E_g(mercury sulfide (HgS)) = 2.0 eV. HgMg has no band gap: it is a metal. Going from Hg2Cl2 to mercuric sulfate (HgSO4), the band gap rises from 3.5 eV to 4.13 eV. Cs2HgSn3Se8 (E_g = 1.96 eV) is a semiconductor. The conduction band of HgEuSnS4 lies approximately 2.14 eV above its valence band. Hg2GeSe4 has a 1.17 eV band gap. BaHg is metallic, so its band gap is 0 eV. CaHg is a metal, with no band gap. Cs2Hg6S7's band gap is around 1.63 eV.